KSr4B3O9 has a 3.91 eV band gap. How wide is the band gap in KAg2PS4? It's around 2.92 eV. K2Cu2Sn2Se6 has a band gap of approximately 1.04 eV. Another example is KGd(WO4)2, with a band gap of about 4.3 eV.